It takes 2.02 eV to lift an electron across the energy gap of Bi4Br3IO4.

RbSn2Br5 is a wide-gap material. Its energy gap is 3.08 eV.

The accepted value for the energy gap of CsPb2Br5 is 3.4 eV.

Cs2TeBr4I2 possesses an energy gap of 1.73 eV.

Hg3Se2Br2 is characterized by an energy gap of 2.22 eV.

Eg(Cs2SnCl5.11Br0.89) = 4.42 eV.

The valence and conduction bands of magnesium bromide are separated by approximately 8.2 eV.

The conduction band of CsPb2Cl0.93Br4.07 lies 3.88 eV above its valence band.

KPb2Br5 is a wide-gap material with an energy gap of about 4.12 eV.

For sodium bromide (NaBr), the energy gap is about 7.5 eV.